Some typical values of the energy gap are 0 eV for CeNi5, 0.38 eV for ScNiSb, 3.89 eV for Li0.062Ni0.938O, 0 eV for Ni2P, 0 eV for Ni3Al, 0 eV for K(NiSe)2, 0 eV for Ni3Si, 0 eV for HoNi2B2C, 0 eV for Ni0.3333TiS2 and 0 eV for UNi2Ge2.